Measured properties

By experiment, one obtains for Ge (Fd-3m) a heat of fusion of 37.04 kJ/mol.
Measurements on Ga (Cmce, at 302.9 K) yield a heat of fusion of 5.58 kJ/mol.